Mg3Sb1.4Bi0.6 is a narrow-gap material whose band gap is about 0.27 eV.

Mg3Sb1.1Bi0.9 exhibits a band gap of 0.24 eV.

The band gap in Cs3Sb0.96Bi1.04Cl9 amounts to about 2.83 eV.

Consider Bi₄Ge₃O₁₂, which has a band gap of about 4.1 eV.

The valence and conduction bands of BiOBr are separated by 2.75 eV.

CsBiGeS₄ is a semiconductor with a band gap of about 2.28 eV.

Nb₃Bi has no band gap: it is a metal.

BaPb0.75Bi0.25O3 is a metallic conductor, and has no band gap.

AgBi has a band gap of 0 eV. It is a metal.

Rh₃Bi₁₄ is a metallic conductor, and has no band gap.